Measured properties

When Ba2MgSi2O7 (C2/c, powder, along c, 303 to 1273 K) is measured, the linear thermal expansion coefficient is 8.51 10⁻⁶/K. When Ir3Os (Fm-3m, 295 to 443 K) is measured, the linear thermal expansion coefficient is 6.34 10⁻⁶/K. Researchers measured Te (P3221, along c, 293 K) and found that its linear thermal expansion coefficient is -2.28 10⁻⁶/K. When P (Cmce, powder, A17 orthorhombic, 298 to 750 K) is measured, the linear thermal expansion coefficient is 8.47 10⁻⁶/K. Researchers measured MgTi2O5 (Cmcm, powder, pseudobrookite, 298 to 873 K) and found that its linear thermal expansion coefficient is 10.2 10⁻⁶/K. When Eu2O3 (C2/m, polycrystal, 298 to 1273 K) is measured, the linear thermal expansion coefficient is 10.35 10⁻⁶/K. When Mg2Si (Fm-3m, 300 K) is measured, the linear thermal expansion coefficient is 11.5 10⁻⁶/K. Researchers measured Mg(HO)2 (P-3m1, powder, 293 to 583 K) and found that its linear thermal expansion coefficient is 36.3 10⁻⁶/K. When SrBPO5 (P3221, in the basal plane, 323 to 573 K) is measured, the linear thermal expansion coefficient is 7.66 10⁻⁶/K. When Al2O3 (R-3c, along c, 273 K) is measured, the linear thermal expansion coefficient is 6.141 10⁻⁶/K. When Te (P3121, along c, 293 K) is measured, the linear thermal expansion coefficient is -2.28 10⁻⁶/K. When Sr (Fm-3m, 298 K) is measured, the linear thermal expansion coefficient is 22.5 10⁻⁶/K.